Table 7. Band-gap energy of some solids
Material	E_g (eV)
CoBi3	0
CeCoSi3	0
dicobalt trioxide (Co2O3)	1.8
dimagnesium cobalt pentahydride (Mg2CoH5)	2.0